For ZrIr2, the bandgap is zero.

IrSiY is a metal (Eg = 0 eV).

What is the bandgap of CeIr5? It has none, as it is a metal.

Ba8Al2IrO14 (Eg = 0.7 eV) is a semiconductor.

Another example is Sr2CeIrO6, with a bandgap of around 0.3 eV.

How wide is the bandgap in iridium diarsenide (IrAs2)? It's about 1.0 eV.

Another example is InTlSnS4, with a bandgap of 1.8 eV.

Another example is lithium indium sulfide, with a bandgap of 3.57 eV.

Ba2InO3F has a wider bandgap (4.28 eV) than tetraindium triselenide (0.65 eV).